Table 8. Gap of some solids
Material	Eg (eV)
lithium indium ditelluride (LiInTe₂)	1.5
zinc indium selenide (ZnIn₂Se₄)	1.82
Ag₂In₂GeSe₆	1.55
NaInS₂	2.3